Experimental results

GaN (P63mc, surface, (0001) face, wurtzite, 300 K) was studied experimentally, and its work function equals 4.3 eV. As measured, Au (Fm-3m, surface, (100) face, fcc) is found to have a work function of 5.3 eV.